Zr4Rh2O is a metal (E_g = 0 eV). Ca3B6Rh8 is metallic, so its band gap is 0 eV.